Cs2SnI5.28Br0.72
Band gap: 1.29 eV

Sb₅O₇I
Band gap: 3.3 eV

arsenic triiodide
Band gap: 2.08 eV

lead diiodide (PbI₂)
Band gap: 2.32 eV

potassium hexaiodoplatinate
Band gap: 1.36 eV

Pb0.9Cd0.1I2
Band gap: 2.4 eV

calcium diiodide (CaI₂)
Band gap: 6.0 eV

indium arsenide
Band gap: 0.36 eV

InSbSe₃
Band gap: 1.1 eV

Ga0.6In0.4Sb
Band gap: 0.4 eV